For Cu2Te, the band gap is 1.04 eV. The conduction band of Ga2Te3 lies approximately 1.1 eV above its valence band. AgTe3 is metallic, so its band gap is 0 eV. Take the band gap of AgBiTe2 to be approximately 0.3 eV. The band gap of Sr2Ni0.4Zn0.6TeO6 is about 3.86 eV. Take the band gap of LiInTe2 to be around 1.5 eV. What is the band gap of CuTeCl? It is about 1.4 eV. Going from Sb2Se1.5Te1.5 to In2Cu0.9AgTe4, the band gap rises from 0.09 eV to 0.89 eV. The valence and conduction bands of RuTe2 are separated by 0.25 eV.